Reported measurements

Q: What unit cell has been measured for La3WCl3O6 (P63/m, 293 K)?
A: a = 9.405 Å, c = 5.425 Å, 15.98 Å³ per atom.